With a band gap of about 4.0 eV, copper(II) metaborate is a wide-gap material.

Terbium dodecaboride (TbB12) is a metal ($E_g$ = 0 eV).

Iron hemiboride (Fe2B) is a metal, with no band gap.

YRh3B is a metal ($E_g$ = 0 eV).